Mg2YVO6 is known to have a band gap of 2.9 eV.

Y4GaSbS9 has a band gap of around 2.06 eV.

The band gap of Rh2Y3 is 0 eV, as it is metallic.

Pt3Y7 is a metal (E_g = 0 eV).

With a band gap of approximately 2.0 eV, LaS3Y is a semiconductor.

The valence and conduction bands of YFeO3 are separated by approximately 2.6 eV.

Y2Cl3 is known to have a band gap of about 1.14 eV.

Another example is Y3GaS6, with a band gap of approximately 2.88 eV.

Cu3YTe3 (E_g = 0.72 eV) is a semiconductor.

Ge10Rh4Y5 has a band gap of 0 eV. It is a metal.